Some typical values of the band gap are 0 eV for Rb₃Cu₈Se₆, 1.23 eV for CuGaTe₂, 2.17 eV for K₂Cu₂ThS₄, 3.76 eV for Cu₆Ge₆O₂₄H₁₂, 1.0 eV for MgCu₂O₃, 1.2 eV for Cu₂S (chalcocite), 1.41 eV for CsCu₅S₃, 1.77 eV for Ba₃In₂Cu₂S₂O₅, 0.31 eV for Cu₃SbSe₄ and 2.1 eV for Cu₂O.